Table 9. Band-gap energy of some solids
Material	Eg (eV)
Co3Si	0
AgGaSiSe4	2.63
MgSiO3	8.8
SiSe2	2.4
Ta3Si	0
BaSi2	1.3
Ru2Si3 (orthorhombic)	1.08
Ta5Si3	0
Ho2Al3Si2	0
Co2MnSi	0